The band-gap energy is 0.9 eV for Cu2HgSnS4, 3.27 eV for CdHgC4(SN)4, 2.7 eV for Hg3Te2Br2 and 3.79 eV for holmium orthovanadate.